Reported measurements

In the laboratory, HfO2 (P21/c) shows a unit cell of a = 5.116 Å, b = 5.172 Å, c = 5.295 Å. In the laboratory, BaS (Fm-3m, film) shows a unit cell of a = 6.392 Å. According to lab measurements, Nd2NiB10 (Pbam) has a unit cell of a = 5.625 Å, b = 11.207 Å, c = 4.182 Å, 10.14 Å³ per atom. According to lab measurements, TlSe (I4/mcm) has a unit cell of a = 8.02 Å, c = 7 Å, 28.14 Å³ per atom.